Reported measurements

- GaCuO2 (R-3m): Linear compressibility of the hexagonal a axis, -(1/a)(da/dP), under hydrostatic pressure; positive means the axis shortens: value (experimental) 1.96 1e-3 1/GPa
- GaCuO2 (R-3m, 3-layer polytype): Linear compressibility of the a axis of delafossite CuGaO2 under hydrostatic pressure, -(1/a)(da/dP); positive means the axis shortens: value (experimental) 1.96 1e-3 1/GPa
- CdCO3 (R-3c, powder, 295 K): Mean linear compressibility of the hexagonal c axis, -d(c/c0)/dP, over 0 to 7.3 GPa at room temperature (positive means c shrinks under pressure); second of two runs, with c0 from the recovered sample: value (experimental) 6.21 1e-3 1/GPa
- InBO3 (R-3c, powder, 295 K): Linear compressibility of the a axis (in the (0001) plane) under hydrostatic pressure, not biaxial strain: -(1/a) da/dP at zero pressure and room temperature, from a fit over 0-31.6 GPa; positive means the axis shortens under pressure: value (experimental) 1.6 1e-3 1/GPa